Table 5. Energy gap of some solids
Material	E_g (eV)
PbO (tetragonal)	1.9
Pr₃IrO₇	0.5
Ba₂ZrTiO₆	3.3
Bi0.5Y0.5VO4	2.7
NiCr₂O₄	1.8
Al₂₃O₂₇N₅	6.2
ZrV₂O₇	2.05
Cu₆Si₆O₁₈	3.52
BaZr0.8Sn0.2O3	4.5
Sr₂Sb₂Se₃O₂	1.72